NbSiAs is metallic, so its band gap is 0 eV. Consider Ba3SiO, which has a band gap of 0.62 eV. The accepted value for the band gap of Ca3SiO is about 0.87 eV. What is the band gap of LaNi9Si4? It has none, as it is a metal.